formula, source, highest zone-centre phonon [cm⁻¹]
"Bi2Se3 (R-3m, rhombohedral alpha)", measured, 172
"La2MnCoO6 (P21/c, polycrystal, 300 K)", measured, 646
"Sr2NiWO6 (I4/m, powder)", measured, 850
Cs2Hf0.992Re0.008Cl6 (Fm-3m), measured, 329.6